## TaSe2 (P63/mmc, 3-layer polytype, powder): Share of Ta replaced by Mo at which TaSe2 is found to form the 3R polytype (R3m) instead of 2H; 3R samples were made from 10% to 20% Mo
Experimental results
value: 10 % of Ta replaced by Mo